MnSb₂S₄
Gap: 1.0 eV

CuInS0.8Se1.2
Gap: 1.09 eV

Li₄P₂S₆
Gap: 3.74 eV

ZnS
Gap: 3.67 eV

BaHgSnS₄
Gap: 2.77 eV

SrEr₂S₄
Gap: 3.54 eV